Table 2. Band gap of some solids
Material	E_g (eV)
Tl2SnS3	1.44
ScTlS2	1.51
Tm(IO3)3	4.1
TmCrO3	3.29
ZnTm2S4	3.6
TmSbPd	0.09